Experimental results

- CaSO4 (Cmcm, from the bulk and shear moduli): longitudinal speed of sound (experimental) 5.63 km/s
- SiC1.017B0.015 (P63mc, 6-layer polytype, 98% dense, 293 K): longitudinal speed of sound (experimental) 11.82 km/s
- Mg2.99Y0.01Sb2 (P-3m1, 95% dense): longitudinal speed of sound (experimental) 3.917 km/s
- VPd3 (Fm-3m): longitudinal speed of sound (experimental) 5.064 km/s
- SrRuO3 (Pnma, at 97% of the theoretical density, at room temperature, by ultrasonic pulse-echo, on a sintered polycrystal): longitudinal speed of sound (experimental) 6.31 km/s
- Ti2AlC (P63/mmc, polycrystal): longitudinal speed of sound (experimental) 8.59 km/s
- Cu0.6Ag0.4InTe2 (I-42d, 295 K): longitudinal speed of sound (experimental) 3.414 km/s
- Li (Im-3m, polycrystal, 295 K): longitudinal speed of sound (experimental) 5.48 km/s